Values from experiment

Experiments find that SiS2 (Ibam) has a unit cell of c = 5.552 Å.
Experiments find that Rb3Cu2Bi5S10 (Pnnm) has a unit cell of a = 14.571 Å, b = 17.819 Å, c = 4.069 Å, 26.41 Å³ per atom.